| Crystal | Band gap (eV) |
|---|---|
| bismuthyl fluoride (BiOF) | 3.6 |
| bismuth sulfochloride | 1.89 |
| KPbBiSe₃ | 0.58 |
| Sr3.00N0.97O0.050Bi1.060 | 0.89 |
| Lu₂O₂Bi | 0 |
| BaFMgBi | 0.9 |